It takes approximately 3.4 eV to lift an electron across the band gap of Cr2O3.

The band gap of RbPb2Nb3O10 is 2.6 eV.

It takes approximately 1.0 eV to lift an electron across the band gap of MgCu2O3.

CuSeO3 has a band gap of 3.9 eV.

For Cu2WO4, the band gap is 1.97 eV.

Tm(IO3)3 is a wide-gap material. Its band gap is 4.1 eV.

How wide is the band gap in NaInO2? It's about 3.9 eV.

Na2H3C3N3O4 possesses a band gap of 5.06 eV.

It takes 3.1 eV to lift an electron across the band gap of Bi12TiO20.

Ba3ScInO5Cu2S2 possesses a band gap of 2.41 eV.